CeCd3P3
Band gap: 0.75 eV

Ce2SiS5
Band gap: 2.34 eV

Ce4Si3S12
Band gap: 2.38 eV

Ce3Sb4Au3
Band gap: 0.07 eV